The band gap of ThNi₂B₂C is 0 eV, as it is metallic.

The accepted value for the band gap of thoria is approximately 5.75 eV.

AlTh₂ is a metal, with no band gap.

ThGa₄Co has a band gap of 0 eV. It is a metal.

RhTh has a band gap of 0 eV. It is a metal.

What is the band gap of Rh₃Th₇? It has none, as it is a metal.